IrSiZr has no band gap: it is a metal.

Li₂IrO₃ is characterized by a band gap of 0.34 eV.

IrAs₂ is a semiconductor. Its band gap is about 1.0 eV.

The band gap of IrI₃ is 1.49 eV.

Ir₆In₃₂S₂₁ is characterized by a band gap of 1.48 eV.

What is the band gap of IrSi₃Th? It has none, as it is a metal.